Ba2YInSe5 is a semiconductor whose band gap is 2.31 eV. La2SnSe5's band gap is 1.65 eV. With a band gap of approximately 0.26 eV, (TaSe4)2I is a narrow-gap material. $E_g$(Cu2.06Zn1.02Ge0.57Si0.41Se4) = 1.54 eV.